La2NiGe3 is a metallic conductor, and has no band gap.

The band gap of EuIr4In2Ge4 (0.26 eV) is narrower than that of zinc orthogermanate (Zn2GeO4) (4.68 eV).

The valence and conduction bands of Ag8GeS6 are separated by 1.39 eV.

The valence and conduction bands of Na2In2GeS6 are separated by around 3.17 eV.

Hf2Ge is metallic, so its band gap is 0 eV.